Values from experiment

compound	Debye temperature (measured) [K]
LiTi2O4 (Fd-3m, ceramic, normal spinel, calorimetric)	657
TiPbO3 (P4mm, polycrystal, calorimetric)	337
Ti0.8Ta0.2Se2 (P-3m1, calorimetric)	202
Sr0.985Ba0.007VO2.91 (Pm-3m, calorimetric)	590
ZnTe (F-43m, from low-temperature elastic constants, on a single crystal)	225
FeCr2Te4 (C2/m, calorimetric)	199
Ga2O3 (C2/m, elastic)	562
CuInTe2 (I-42d, calorimetric)	195
Sr2CuWO6 (I4/m, polycrystal, calorimetric)	361
NdGaO3 (Pnma, elastic, 77 K)	514.2
Sb2Te3 (R-3m)	160
U2SnRu2 (P4/mbm, polycrystal, calorimetric)	210
FeGe (P213, cubic B20, calorimetric)	390
LaSbTe (P4/nmm, calorimetric)	244.5
CaFe4As3 (Pnma, orthorhombic, calorimetric)	312
Hf2.055Ni2Sn0.945 (P42/mnm, 94.4% dense, calorimetric)	318